CuIn5Te8 is characterized by a band gap of 0.94 eV. Cu2CdGeSe4 has a 1.2 eV band gap.